Band gap
- NaF: 11.5 eV
- LiF: 13.7 eV
- Sn3PO5F: 3.62 eV
- Sr2F2Bi0.667S2: 1.85 eV
- Fe2SiS4: 1.54 eV
- SrRbFe4As4: 0 eV
- FeCr2O4: 2.5 eV
- CsFe2As2: 0 eV
- CeFe4P12: 0.13 eV
- CrFeAs: 0 eV